Take the forbidden gap of Ba2CdTeO6 to be about 3.3 eV.

Cd is a metallic conductor, and has no forbidden gap.

Cd12Ge17B8O58 is a wide-gap material. Its forbidden gap is 4.27 eV.

Consider Ag2CdSiS4, which has a forbidden gap of approximately 2.56 eV.

The accepted value for the forbidden gap of Cu3Cd2In3S8 is 1.43 eV.

The conduction band of CdSiO3 lies 5.1 eV above its valence band.

It takes about 2.16 eV to lift an electron across the forbidden gap of Zn0.1Cd0.9Te0.1S0.9.

How wide is the forbidden gap in SrCd2P2? It's 1.29 eV.

With a forbidden gap of 3.38 eV, Cs2CdGe3S8 is a wide-gap material.

It takes 2.25 eV to lift an electron across the forbidden gap of EuCdGeSe4.